The band gap is 0.6 eV for YCuTe2, 1.59 eV for Cu6GeWSe8, 2.0 eV for La5Cu6.33O4S7, 1.3 eV for Cu2ZnSn0.8Si0.2Se4, 3.06 eV for Ti0.96Cu0.04O2 and 2.0 eV for Cu3V2O8.